| Crystal | E_g (eV) |
|---|---|
| La2Mo3O12 | 3.6 |
| LaB4 | 0 |
| La2TeO6 | 4.3 |
| LaFe2As2 | 0 |
| LaTl3 | 0 |
| La4Ge3S6O6 | 3.67 |